Cu2ZnSn0.8Si0.2Se4
Band-gap energy: 1.3 eV

Y0.667Cu3Ti4O12
Band-gap energy: 1.8 eV